Experimental results

Experiments find that Mg0.1Zn0.9O (P63mc, UV-vis transmission, 300 K) has a band gap of 3.5 eV.

Experiments find that MoSe2 (P63/mmc, optical absorption) has a band gap of 1.2 eV.

Experiment gives CuPS3 (P42/mnm, UV-vis diffuse reflectance, 298 K) a band gap of 2.2 eV.

Experiment gives LiTaO3 (R3c, film, UV-Vis reflectance) a band gap of 5.03 eV.

Experiment gives ZnFe2O4 (Fd-3m, nanostructure, cubic spinel, UV-Vis diffuse reflectance) a band gap of 1.79 eV.

Experiments find that RbPAuSe3 (C2/m, powder, diffuse reflectance absorption edge, 295 K) has a band gap of 1.95 eV.

Experiment gives Ca3SiO (Pnma, powder, diffuse reflectance) a band gap of 0.87 eV.

Experiment gives SrGeO3 (Pm-3m, cubic perovskite) a band gap of 2.8 eV.

Experiments find that LuPrV2O8 (I41/amd, diffuse reflectance) has a band gap of 3.19 eV.

Experiments find that InAg(WO4)2 (P2/c, nanostructure, UV-vis diffuse reflectance) has a band gap of 3.12 eV.

Experiment gives Cs2AgBiBr2.01I3.99 (Fm-3m, optical absorption) a band gap of 2.04 eV.

Experiments find that Li2In2GeSe6 (Cc, powder) has a band gap of 2.3 eV.

Experiments find that Ba2La2Zn(WO6)2 (R-3, powder, diffuse reflectance) has a band gap of 3.75 eV.

Experiment gives ZnS (P63mc) a band gap of 3.87 eV.

Experiments find that BaSi2 (Pnma, film, orthorhombic BaSi2) has a band gap of 1.3 eV.

Experiment gives NiCl2 (R-3m, photoconductivity, 100 K) a band gap of 4.7 eV.